What is the band gap of VRe3? It has none, as it is a metal.

What is the band gap of Lu0.5Dy0.5VO4? It is around 3.64 eV.

For VB2, the band gap is zero.

KVO3 has a 3.1 eV band gap.

V3O5 exhibits a band gap of about 0.62 eV.

Li3VO4 has a band gap of 3.87 eV.